CsSn0.28Ge0.72Br3 has a band gap of 2.3 eV.

How wide is the band gap in SnBi₂S₄? It's 0.54 eV.